Band gap
- La4FeSb2S10: 1.0 eV
- Fe2Ge2Yb: 0 eV
- AgFeSe2: 0.23 eV
- Bi6Fe2Ti3O18: 2.5 eV
- CaFe2O4: 1.9 eV
- FePSe3: 1.3 eV
- FeS: 0.1 eV
- HoFeO3: 2.07 eV
- BaFe2Se3: 0.25 eV
- YFe2Ge2: 0 eV